Reported measurements

By experiment, one obtains for CsReO4 (Pnma) a formation enthalpy of -1100 kJ/mol.

By experiment, one obtains for CeTi2O6 (C2/m, 298 K) a formation enthalpy of -2950 kJ/mol.